ZrS2 (P-3m1, at 298 K) by measurement -> formation enthalpy -576.9 kJ/mol